compound, source, value [GPa]
"In2O3 (Pbca, powder): Pressure below which Pbca (Rh2O3-III type) In2O3 reverts to the corundum-type R-3c phase on decompression at room temperature, by Raman scattering; Pbca is the higher-pressure phase", experimental, 8
"Te2Pd (P-3m1, powder): Zero-pressure bulk modulus B0 from a Birch-Murnaghan fit to the volume under hydrostatic pressure of 0 to 8 GPa at room temperature (methanol-ethanol medium, fitted with B0' = 6.7)", experimental, 62.9
"BaSi2 (P4332): Lower pressure limit of the cubic SrSi2-type phase of BaSi2, above which it replaces the ambient orthorhombic phase in high-pressure experiments at about 550 to 850-900 degC (lower end of the quoted 1-1.5 GPa)", experimental, 1
"Pb (Fm-3m, 295 K): Pressure at which bcc lead begins to revert to hcp lead (both high-pressure forms of fcc lead) on decompression at room temperature", experimental, 107
"Cd2Re2O7 (Fd-3m, powder, monoclinic Cc (phase IV/VII) to monoclinic C2/m (phase VIII)): pressure at which the inversion-symmetry-breaking transition vanishes (noncentrosymmetric to centrosymmetric)", experimental, 4.3
"EuFe2As2 (I4/mmm, tetragonal to collapsed tetragonal, 300 K): tetragonal to collapsed tetragonal", experimental, 8
"BaS (Fm-3m): Pressure at which rock-salt (B1) BaS transforms to the CsCl (B2) structure on compression; B1 is stable below it and B2 above it, up to at least 89 GPa", experimental, 6.5
"AgBiSe2 (R-3m, powder): Applied pressure (compression in all directions, not uniaxial) above which the band gap of rhombohedral beta-AgBiSe2 closes, turning the semiconductor into a metal", experimental, 7